Consider scandium(III) selenide (Sc2Se3), which has a band gap of about 2.13 eV. SrZnSiSe4 is characterized by a band gap of 1.93 eV. The accepted value for the band gap of mercury selenogallate is 1.95 eV. Consider La4Se3O4, which has a band gap of about 1.89 eV. Ho4O4Se3 exhibits a band gap of about 1.34 eV. The accepted value for the band gap of LiAsSe2 is 1.06 eV.